What is the energy gap of V₃Ge? It has none, as it is a metal. For FeVO₄, the energy gap is around 2.1 eV. With an energy gap of 2.62 eV, Bi0.6Dy0.4VO4 is a semiconductor. TmVO₄ is characterized by an energy gap of about 3.7 eV. VN0.80 is a metal (E_g = 0 eV). Cu₃V₂O₈ exhibits an energy gap of 2.0 eV.